The forbidden gap is 0 eV for MoWC₂, 3.37 eV for SnC₂(SN)₂, 0 eV for scandium monocarbide (ScC), 0 eV for vanadium carbide (VC), 0 eV for LuCoC₂, 4.24 eV for C₁₆H₂₂Cl₆F₂N₂Sn, 0 eV for Ti₂InC, 0 eV for V₆C₅, 2.5 eV for Al₄SiC₄ and 0 eV for rubidium graphite.